Na₂HC₃N₃O₃'s band gap is around 5.06 eV.

MnC₂(SN)₂ has a 4.2 eV band gap.